By experiment, one obtains for MoS2 (P63/mmc, 298 K) a formation enthalpy of -275.7 kJ/mol.
By experiment, one obtains for FeSi (P213, 298 K) a formation enthalpy of -80.39 kJ/mol.
Measurements on Nb5Si3 (I4/mcm, powder, 298 K) yield a formation enthalpy of -516.8 kJ/mol.
Measurements on ZrH2 (I4/mmm, at 298 K, by solution calorimetry) yield a formation enthalpy of -166 kJ/mol.
Measurements on MnTe2 (Pa-3, powder, 298 K) yield a formation enthalpy of -124.7 kJ/mol.
By experiment, one obtains for HfPd3 (P63/mmc) a formation enthalpy of -354 kJ/mol.
Measurements on Fe2(SO4)3(H2O)7.75 (P21/c, powder, monoclinic kornelite, 298.15 K) yield a formation enthalpy of -4917 kJ/mol.
By experiment, one obtains for Ge2Bi2Te5 (P-3m1, powder, 298 K) a formation enthalpy of -210 kJ/mol.